Consider LaSbSe2O, which has a band gap of about 1.0 eV. La3Ru8B6 has no band gap: it is a metal. The band gap of AlLa3 is 0 eV, as it is metallic. Consider LaI3, which has a band gap of 3.3 eV. La2Te3 is a semiconductor. Its band gap is 1.4 eV. LaIrAs has a band gap of 0 eV. It is a metal. What is the band gap of La3Se4? It has none, as it is a metal. La3Sn5 has no band gap: it is a metal. La4Bi3 has a band gap of 0 eV. It is a metal. The band gap of Ir3La7 is 0 eV, as it is metallic.